Laboratory data

| compound | pressure derivative of the bulk modulus, lab-measured |
|---|---|
| Ce2IrIn8 (P4/mmm, at 295 K, by high-pressure x-ray diffraction, on a powder) | 5.7 |
| TbFeO3 (Pnma, give or take 0.6, by x-ray diffraction under pressure, on a powder) | 4 |